Experimental results

According to lab measurements, ZnSO4 (Pnma) has a unit cell of a = 8.6 Å, b = 6.75 Å, c = 4.77 Å, 11.5 Å³ per atom.
According to lab measurements, Al13Fe4 (C2/m, powder, monoclinic) has a unit cell of a = 15.49 Å, b = 8.08 Å, c = 12.49 Å.
According to lab measurements, Co2MnAl (Fm-3m, polycrystal) has a unit cell of a = 5.75 Å.
According to lab measurements, CaSiPt (P21/c, polycrystal) has a unit cell of a = 5.89 Å.
In the laboratory, LiIr (P-6m2) shows a unit cell of a = 2.65 Å, c = 4.4 Å, 13.4 Å³ per atom.
In the laboratory, BC20BrF14 (P-1, 173 K) shows a unit cell of 13.1 Å³ per atom.
In the laboratory, Nb0.8Ta0.2S2 (P63/mmc) shows a unit cell of a = 3.32 Å, c = 12.09 Å.
In the laboratory, NiWO4 (P2/c) shows a unit cell of 10.6 Å³ per atom.
In the laboratory, H8C4SCl6O (P21/c, 185 K) shows a unit cell of 15.5 Å³ per atom.
According to lab measurements, V3Se4 (C2/m) has a unit cell of a = 13.25 Å, b = 3.46 Å, c = 6.2 Å.
In the laboratory, YRh3B (Pm-3m, powder) shows a unit cell of a = 4.17 Å.
In the laboratory, C14H10O6U (C2/m, 296 K) shows a unit cell of 11.3 Å³ per atom.
In the laboratory, C6H5O2N2Cl (P-1, 295 K) shows a unit cell of 11.1 Å³ per atom.
According to lab measurements, ScFe6Ge6 (P6/mmm) has a unit cell of a = 5.05 Å, c = 8.04 Å, 13.7 Å³ per atom.
In the laboratory, Ni3TeO6 (R3) shows a unit cell of a = 5.1 Å, c = 13.76 Å, 10.3 Å³ per atom.
According to lab measurements, Ag3Sn (P63/mmc) has a unit cell of c = 4.78 Å.
According to lab measurements, CrCl2 (Pnnm) has a unit cell of a = 5.96 Å, b = 6.62 Å, c = 3.48 Å, 22.9 Å³ per atom.
In the laboratory, Ca0.888La1.112Mn1.162Ru0.838O6 (Pnma, 300 K) shows a unit cell of a = 5.51 Å, b = 7.76 Å, c = 5.48 Å.
According to lab measurements, Sr2TaInO6 (I4/m) has a unit cell of a = 5.78 Å, c = 8.19 Å, 13.7 Å³ per atom.
In the laboratory, SiO2 (P41212, 10 K) shows a unit cell of a = 4.96 Å, c = 6.89 Å, 14.1 Å³ per atom.
In the laboratory, Nd3Pt4Ge6 (Pnma, polycrystal) shows a unit cell of a = 26.02 Å, b = 4.38 Å, c = 8.8 Å.
In the laboratory, KTa3CuO9 (Pnc2) shows a unit cell of a = 8.85 Å, b = 10.14 Å, c = 7.63 Å, 12.2 Å³ per atom.
According to lab measurements, CdHg(SeCN)4 (I-4) has a unit cell of c = 4.51 Å.
According to lab measurements, Ta4GaTe4Se4 (F-43m, 295 K) has a unit cell of a = 10.84 Å, 24.5 Å³ per atom.